| Compound | Energy gap (eV) |
|---|---|
| Li3SrMnN3 | 1.11 |
| lithium bromide | 7.6 |
| lithium fluoride (LiF) | 13.7 |
| barium lithium fluoride | 9.8 |
| Li2PdO3 | 2.29 |
| CaLiAu | 0 |
| Rb2LiVO4 | 3.8 |
| Li2SrSiS4 | 3.94 |
| Li0.2Na0.8AsSe2 | 1.57 |
| Li2In2GeS6 | 3.45 |